Band gap
- TlGaSn2Se6: 1.86 eV
- SrGa2S4: 4.4 eV
- Ga0.938In0.062As0.059Sb0.941: 0.64 eV
- Rh2Ga9: 0 eV
- Gd3Sc2Ga3O12: 6.4 eV
- Nb5Ga3: 0 eV